| Crystal | Bandgap (eV) |
|---|---|
| La₃Se₄Cl | 1.75 |
| Cd₂P₃Cl | 1.87 |
| Cs₃Sb₂Cl₉ | 3.0 |
| CsTl0.84Cl3 | 2.5 |